Values from experiment

formula & method & elastic constant C66 [GPa] \\
\hline
KP(HO2)2 (I-42d, 295 K) & experiment & 6.2 \\
BiB3O6 (C2, alpha, monoclinic, 300 K) & experiment & 59 \\
LiAl(SiO3)2 (C2/c) & experiment & 87.05 \\
C6H6 (Pbca, 250 K) & experiment & 3.78 \\